Band gap
- Sn2SbS1.8Se0.2I3: 1.6 eV
- SiSn2S4: 2.0 eV